Table 1. Energy gap of some solids
Material	$E_g$ (eV)
niobium monoarsenide	0
Nb₃Se₅Cl₇	1.49
barium yttrium niobate (Ba₂YNbO₆)	3.8
NbCu₃Se₄	2.14
nickel(II) niobate	2.2
Nb₆Sn₅	0
niobium pentachloride (NbCl₅)	2.7
IrNb	0
niobium carbide (NbC)	0
dysprosium niobate (DyNbO₄)	4.93